Values from experiment

Cr2CdSe4 (Fd-3m): Slope of the ferromagnetic Curie temperature (128 K at ambient pressure) with hydrostatic pressure up to 10 kbar, dTc/dP; negative means that compression lowers Tc by measurement -> value -0.82 K/kbar
MnSi (P213): Slope of the conical-to-skyrmion-lattice transition temperature of MnSi with uniaxial compressive stress along [110] (same along [111]), magnetic field perpendicular to the stress; compression counted positive, so compression lowers this boundary and widens the skyrmion phase by measurement -> value -2 K/kbar
Cr2FeS4 (Fd-3m): Slope of the temperature Tm of the spin-glass-like magnetization anomaly inside the ferrimagnetic state of FeCr2S4 with hydrostatic pressure (not biaxial strain), dTm/dp, approximate; positive means Tm rises under compression by measurement -> value 2.7 K/kbar
CaAlSi (P-6m2): Slope dTc/dP of the superconducting transition temperature of 1H-CaAlSi (Tc = 6.50 K at ambient pressure) under quasi-hydrostatic pressure up to about 10 kbar, not biaxial strain; negative means that Tc falls, linearly, on compression by measurement -> value -0.03 K/kbar